Values from experiment

Experiments find that PbS (Fm-3m, to an orthorhombic phase, by x-ray diffraction, on a powder) has a transition pressure of 2.5 GPa.